| compound | value [K], experimental |
|---|---|
| MnFe2Si (Fm-3m, polycrystal): Ferromagnetic Curie temperature of Fe2MnSi0.5Ga0.5, in which Ga replaces half of the Si (not Fe); it falls almost linearly with Ga content from 224 K in undoped Fe2MnSi | 112 |
| Na2Mn3Cl8 (R-3m, powder): Temperature TN2 of the second magnetic transition, on cooling from one incommensurate antiferromagnetic state to another (best described as a cycloid, q = (0.328, 0.212, 3/2) at 0.3 K) | 0.6 |
| Cr3Se4 (C2/m): Néel temperature (approximate) below which Cr3Se4 orders antiferromagnetically, with propagation vector (1/2, 0, 1/2) in the I2/m cell: ferromagnetic Cr sheets parallel to (101) alternate in sign, with the spins lying in the (101) plane | 80 |
| CuGeO3 (Pmma): Approximate Néel temperature of the antiferromagnetic order induced in CuGeO3 by replacing 1.2% of the Cu (not Ge) with Zn | 2.3 |
| FeCu2SnSe4 (I-42m): Spin-glass freezing temperature (approximate) with all Fe replaced by Mn (x = 1, Cu2MnSnSe4); unsubstituted Cu2FeSnSe4 is instead antiferromagnetic below about 19 K | 22 |
| ZrO2 (P21/c, polycrystal): Monoclinic-tetragonal equilibrium temperature T0 (mean of the measured start temperatures on heating and cooling) of ZrO2 with 1% of Zr replaced by Gd (1 mol% GdO1.5); Gd lowers it from the 1367 K that the same work gives for pure ZrO2 | 1197 |
| Cr2NiO4 (Fd-3m, powder): Ferrimagnetic Curie temperature with 20% of the Ni replaced by Cu, raised from 74 K in undoped NiCr2O4 (spinel Jahn-Teller distorted at this temperature) | 95 |
| SiNi (Pnma): Melting temperature of MnP-type NiSi at 9.5 ± 0.6 GPa, the triple point with the FeSi-type (B20) phase and the liquid where its melting curve ends (±70 K; loosely constrained, resting on one melting observation at 5.5 GPa) | 1480 |
| CoPt3 (Pm-3m): Magnetic ordering temperature at the multicritical point that closes the long-range ferromagnetic region of L1_2-ordered Co1-xFexPt3, with about 55% of the Co replaced by Fe (x about 0.55). Below this Fe content the compounds are ferromagnetic with re-entrant spin-glass phases at low temperature; above it a spin glass follows. The value is the approximate temperature itself, not a shift | 120 |
| MgF2 (P42/mnm): Temperature at which the radiation-induced HN hole centre anneals out on heating; the centre is assigned to an interstitial F atom bonded to a lattice F ion as an asymmetric F2- molecular ion | 560 |
| Y(Al2Fe)4 (I4/mmm): Antiferromagnetic ordering temperature of stoichiometric YFe4Al8 without excess Fe on Al sites; the reference for Fe-rich YFe4.2Al7.8, which orders at 100 K | 180 |
| DyBiPt (F-43m): Rise of the antiferromagnetic Neel temperature (3.2 K when unstressed) under 30 MPa of uniaxial compressive stress along [111], which is not a biaxial (001) strain; positive means a higher ordering temperature under compression | 0.2 |
| MgB2 (P6/mmm, polycrystal, 30% dense): Superconducting transition temperature (zero resistance) of MgB2 with a nominal 5% of the Mg replaced by Cu, against 39.4 K undoped | 39.2 |
| YTiO3 (Pnma, powder): Curie-Weiss temperature of YTi0.5Ni0.5O3 (half of the Ti replaced by Ni, disordered on the B site); negative means dominant antiferromagnetic exchange | -34 |
| Cr2WO6 (P42/mnm, powder): Néel temperature of Cr2WO6: antiferromagnetic order below it, with Cr spins parallel within each Cr bilayer and antiparallel between neighbouring bilayers along c | 45 |
| BaCo2(AsO4)2 (R-3, powder): Approximate onset temperature of short-range quasi-2D helical magnetic order (no long-range order) with all As replaced by P (x = 1, the isostructural end member gamma-BaCo2(PO4)2), in powder | 3.5 |